formula & method & magnon speed [km/s] \\
\hline
CrSb (P63/mmc, in the basal plane, from magnons of 130 meV, by inelastic neutron scattering, on coaligned single crystals) & experiment & 61 \\